Energy gap
- UPdSn: 0 eV
- Pd: 0 eV
- PdS: 1.6 eV
- Y3Pd: 0 eV